Measured properties

[measured] Co0.85Mn0.15Fe2O4 (Fd-3m): unit cell = a = 8.364 Å
[measured] H10C3IN (P21/m, 93 K): unit cell = 10.52 Å³ per atom
[measured] H7C6BrNCl (P-1, 293 K): unit cell = 12.32 Å³ per atom
[measured] La0.9Sr0.1TiO3 (Pnma): unit cell = b = 7.9 Å
[measured] Sr10Cu5Bi10O29 (C2): unit cell = 16.50 Å³ per atom
[measured] TiNiO3 (R-3, 100 K): unit cell = a = 5.028 Å, c = 13.767 Å
[measured] Tb5(SiSb)2 (Cmce): unit cell = a = 15.049 Å, b = 7.866 Å, c = 7.906 Å
[measured] YV0.9P0.1O4 (I41/amd): unit cell = a = 7.089 Å, c = 6.253 Å
[measured] Co9S8 (Fm-3m, powder): unit cell = a = 9.93 Å
[measured] CsMnP3HO10 (C2): unit cell = 14.49 Å³ per atom
[measured] C20H19ClN2O (P1, 296 K): unit cell = a = 5.441 Å, b = 8.892 Å, c = 9.554 Å
[measured] Cu2GeTe3 (Imm2, powder): unit cell = b = 12.641 Å
[measured] NiNb2O6 (Pbcn, powder, columbite, orthorhombic, Pbcn setting, 300 K): unit cell = a = 14.023 Å, b = 5.677 Å, c = 5.018 Å
[measured] Ba2Re6S11 (R-3c): unit cell = a = 9.157 Å, c = 32.042 Å, 20.41 Å³ per atom
[measured] H5C3Br2NO (P21/c, 296 K): unit cell = 14.31 Å³ per atom
[measured] Cu3Mo2O9 (Pna21): unit cell = a = 7.659 Å, b = 14.613 Å, c = 6.875 Å, 13.74 Å³ per atom
[measured] HoZn2 (Imma): unit cell = a = 4.47 Å, b = 7.048 Å, c = 7.611 Å, 19.98 Å³ per atom
[measured] KB5.67 (Pm-3m): unit cell = a = 4.222 Å
[measured] K2ZrSi3O9 (P63/m): unit cell = a = 6.936 Å, c = 10.182 Å, 14.14 Å³ per atom
[measured] C6H12P2O7N2 (P-1, 293 K): unit cell = 9.36 Å³ per atom
[measured] Ti4O7 (P-1): unit cell = 10.57 Å³ per atom
[measured] Ge0.345Sn0.593Mn0.062Te (Fm-3m, cubic rock salt, 300 K): unit cell = a = 6.182 Å
[measured] H5IO6 (P21/c): unit cell = 9.30 Å³ per atom
[measured] H4C6Br2NF (P21/c, 200 K): unit cell = 13.66 Å³ per atom